SmZnAsO
Gap: 1.9 eV

Ca2.5Sr0.5Ti2O7
Gap: 3.9 eV

NaBi(WO₄)₂
Gap: 3.47 eV

Bi₁₂TiO₂₀
Gap: 3.1 eV